Ga0.2In1.8Se3 is characterized by a band gap of 1.98 eV. Iron carbide (Fe₃C) is metallic, so its band gap is 0 eV. Going from iron ditelluride to Fe1.4Ga0.6O3, the band gap rises from 0.92 eV to 2.46 eV. For gadolinium orthoferrite (GdFeO₃), E_g = 2.21 eV. For CeFeGe₃, the band gap is zero. The band gap of Er₂Fe₃Si₅ is 0 eV, as it is metallic. Ba₂FeBiS₅'s band gap is 1.28 eV. PrFe₄P₁₂ has a band gap of 0 eV. It is a metal. The conduction band of FeAgO₂ lies 1.82 eV above its valence band.